For KSnAs, E_g = 0.65 eV. Hg3K is a metal (E_g = 0 eV).